The forbidden gap of CuCrSnSe4 (0.5 eV) is narrower than that of EuScCuS3 (1.63 eV).